Measured properties

Researchers measured CuGeO3 (Pmma) and found that its bulk modulus is 40 GPa.
Researchers measured V15Cr (Im-3m) and found that its bulk modulus is 176 GPa.
When Mg0.64Fe0.36O (Fm-3m, cubic B1 (rocksalt)) is measured, the bulk modulus is 154 GPa.
Researchers measured CrPbO4 (P21/c, powder, 295 K) and found that its bulk modulus is 57 GPa.